AlNiU has no bandgap: it is a metal.

ThNi2Al3 is metallic, so its bandgap is 0 eV.

(Al0.11Ga0.89)2O3 exhibits a bandgap of about 4.88 eV.

For aluminium fluoride, the bandgap is about 11.0 eV.